Measured properties

| compound | value [1/GPa], lab-measured |
|---|---|
| SiO2 (P41212): Fractional change of the Si-O-Si angle of alpha-cristobalite per GPa of hydrostatic pressure, at zero pressure (negative means the angle closes) | -0.039 |
| AgGaSe2 (I-42d, along a): Linear compressibility of the a axis of AgGaSe2 under hydrostatic pressure (not biaxial strain), -(1/a) da/dP near zero pressure; positive means a shrinks as pressure rises | 0.00608 |